Reported measurements

Q: What unit cell has been measured for SrAl4Ir2 (P4/ncc, 295 K)?
A: c = 7.728 Å.

Task: give the experimental result for Bi0.8Sb1.2S3 (Pnma).
Answer: unit cell c = 11.233 Å

Q: What unit cell has been measured for Yb(FeGe)6 (P6/mmm, powder)?
A: a = 5.098 Å, c = 8.094 Å.

Q: What unit cell has been measured for Sn3Pt2 (P63/mmc)?
A: a = 4.334 Å, c = 12.96 Å, 21.08 Å³ per atom.

Q: What unit cell has been measured for K2Hg3(GeS4)2 (Aea2)?
A: a = 19.082 Å, b = 9.551 Å, c = 8.287 Å.

Task: give the experimental result for LaPt0.88Si1.12 (I41md, tetragonal LaPtSi-type, 300 K).
Answer: unit cell a = 4.244 Å, c = 14.526 Å

Q: What unit cell has been measured for Rb2Zn2P3H3O12 (P21/c, 120 K)?
A: 13.72 Å³ per atom.

Q: What unit cell has been measured for Nb5Se4 (I4/m, powder, 298 K)?
A: c = 3.452 Å.

Q: What unit cell has been measured for BaN6 (P21/m)?
A: a = 5.448 Å, b = 4.399 Å, c = 9.613 Å.

Q: What unit cell has been measured for CuScO2 (R-3m, 3-layer polytype, powder)?
A: a = 3.22 Å, c = 17.1 Å.

Q: What unit cell has been measured for Ti3Al (P63/mmc)?
A: a = 5.775 Å, c = 4.655 Å.

Q: What unit cell has been measured for Cs3CoCl5 (I4/mcm, 10 K)?
A: a = 9.079 Å, c = 14.486 Å, 33.17 Å³ per atom.